Mo₇Ir₃ is metallic, so its band gap is 0 eV. YIr₂Si₂ has a band gap of 0 eV. It is a metal. IrLaSi₂ is a metal ($E_g$ = 0 eV). What is the band gap of CeIr₃? It has none, as it is a metal. For CeIrIn₅, the band gap is zero. IrZn₂ has no band gap: it is a metal.